[measured] Zr (P6/mmm): shear modulus = 45.1 GPa
[measured] Mg3Bi2 (P-3m1): shear modulus = 13.4 GPa
[measured] ZrFe2 (Fd-3m, polycrystal): shear modulus = 73.9 GPa
[measured] U (Cmcm, 300 K): shear modulus = 84.4 GPa
[measured] Tm2O3 (Ia-3): shear modulus = 69.39 GPa
[measured] MgAl2O4 (Fd-3m, 293 K): shear modulus = 107.8 GPa
[measured] B6O (R-3m, polycrystal, 99% dense): shear modulus = 207 GPa
[measured] NbV (Im-3m): shear modulus = 39.7 GPa
[measured] Pu0.9764Ga0.0236 (Fm-3m, 299.9 K): shear modulus = 16.39 GPa
[measured] AlRu (Pm-3m, polycrystal): shear modulus = 106 GPa
[measured] Tm2O3 (Ia-3, on a polycrystal): shear modulus = 69.4 GPa
[measured] UB4 (P4/mbm, polycrystal): shear modulus = 191.6 GPa